Experiment gives Mn6ZnInN2 (Pm-3m, for Mn, 10 K) an ordered moment of 2.5 μB. Experiment gives Fe4As2O11 (P-1, powder, for Fe) an ordered moment of 4.4 μB. Experiments find that Co3O4 (Fd-3m, powder, spinel, for Co, 4.2 K) has an ordered moment of 3.3 μB. Experiments find that CrSb2 (Pnnm, by neutron diffraction, for Cr) has an ordered moment of 1.9 μB. Experiments find that ZnV2O4 (Fd-3m, in the slightly tetragonal phase below 51 K, at 1.8 K, by neutron diffraction, on a powder, for V) has an ordered moment of 0.65 μB. Experiments find that NdRhIn5 (P4/mmm, tetragonal HoCoGa5 type, for Nd, 1.6 K) has an ordered moment of 2.6 μB. Experiment gives MnSb2 (Pnnm, powder, for Mn, 4 K) an ordered moment of 2.7 μB. Experiment gives CeNi0.8Bi2 (P4/nmm, powder, tetragonal ZrCuSiAs-type, for Ce, 2.9 K) an ordered moment of 1.4 μB. Experiment gives Co20Al3B6 (Fm-3m, for Co) an ordered moment of 0.6 μB. Experiment gives GdBiPt (F-43m, powder, half-Heusler (MgAgAs type), for Gd, 0 K) an ordered moment of 7.6 μB. Experiment gives ErPd2Sn (Fm-3m, for Er) an ordered moment of 5.7 μB. Experiments find that Mn2PtPd (P4/mmm, L1_0 (CuAu-I type), Pt/Pd disordered, for Mn, 296 K) has an ordered moment of 4.1 μB.